| Crystal | Band-gap energy (eV) |
|---|---|
| Rb2PtI6 | 1.33 |
| VI3 | 0.7 |
| PbI2 | 2.32 |
| Te2I | 0.69 |
| Cs2Au2I6 | 1.31 |
| Hg3Te2I2 | 1.93 |